Bandgap
- EuErCuSe₃: 1.79 eV
- ZnEuGeS₄: 2.26 eV
- EuPdIn: 0 eV
- EuV₂BiO₈: 2.64 eV
- Eu₃Ag₂Ge₂Se₈: 2.0 eV
- KEuPSe₄: 1.88 eV